Bandgap
- RbCuZrS₃: 1.44 eV
- RbTb₂CuSe₄: 1.62 eV
- Rb₄Pb(PSe₄)₂: 2.22 eV
- RbSn₂Br₅: 3.08 eV
- rubidium calcium fluoride: 10.9 eV
- Rb₂Gd₄Cu₄S₉: 1.94 eV